Table 2. Band gap of some solids
Material	Eg (eV)
pentatantalum trisilicide (Ta5Si3)	0
zinc silicon phosphide (ZnSiP2)	2.1
Ag2BaSiS4	2.2
K2EuSiSe5	2.0
Re3Si5Y2	0
CeCo2Si2	0
CeRu2Si2	0
calcium magnesium silicide (CaMgSi)	0.26
lutetium orthosilicate (Lu2SiO5)	6.6
Tb2Al3Si2	0